Ba3Cr2O8 (R-3m, powder): Highest Sr content x on the Ba-rich side of Ba3-xSrxCr2O8 (sampled in steps of 1/3) at which the cooperative Jahn-Teller distortion from R-3m to C2/c is still seen at 2 K; more Sr suppresses it, and samples with 0.33 < x < 2.33 stay R-3m | measured | value 0.33 Sr atoms per formula unit